The gap of CsSnBr2Cl is 2.1 eV.

How wide is the gap in cuprous aluminum tetrabromide (CuAlBr4)? It's approximately 4.39 eV.

The valence and conduction bands of CsPbBr0.3Cl2.7 are separated by 2.86 eV.

Ditellurium bromide is known to have a gap of 0.6 eV.